Bandgap
- SrHgGeSe4: 2.42 eV
- Cu2GeS2.4Se0.6: 1.57 eV
- AgGaGeS4: 2.8 eV
- Cu2HgGeS4: 1.6 eV